TeO2 has a wider band gap (3.8 eV) than Hg3Te2Br2 (2.7 eV).

Hg3Te2Cl2 is known to have a band gap of 2.63 eV.

Cd0.9766Zn0.0234Te ($E_g$ = 1.51 eV) is a semiconductor.

It takes 0.31 eV to lift an electron across the band gap of PbTe0.6Se0.35S0.05.

How wide is the band gap in Pb0.93Sn0.07Te? It's 0.16 eV.